Lanthanum trichloride is an insulator. Its band gap is about 7.0 eV. The band gap of lanthanum dicarbide (LaC2) is 0 eV, as it is metallic. Lanthanum monoxide (LaO) is a metal ($E_g$ = 0 eV). La2Rh3Si5 is metallic, so its band gap is 0 eV. LaIn4Au2 is metallic, so its band gap is 0 eV. For LaRhGe3, the band gap is zero. For calcium lanthanum sulphide, $E_g$ = 2.7 eV. LaFS0.51Se0.49 has a 2.35 eV band gap. For LaNi2AsN, the band gap is zero. LaBS3 is characterized by a band gap of 3.18 eV.